[experimental] NdNi4Si (Cmmm, polycrystal, 298 K): unit cell = a = 5.14 Å, b = 8.3 Å, c = 3.97 Å